Experimental results

[experimental] H3C3NO (Pca21, 293 K): unit cell = a = 15.009 Å, b = 3.818 Å, c = 10.694 Å, 9.58 Å³ per atom
[experimental] FePd3 (Fm-3m): unit cell = a = 3.86 Å
[experimental] CuFe2O4 (Fd-3m): unit cell = a = 8.38 Å
[experimental] FePH9C2N2O4F (P21/c, 293 K): unit cell = 8.29 Å³ per atom